Sr(ZnSb)2
Band gap: 0.27 eV

ZnMoO4
Band gap: 3.22 eV

Cu0.7Zn0.3
Band gap: 0 eV

CsZn0.25W1.75O6
Band gap: 3.5 eV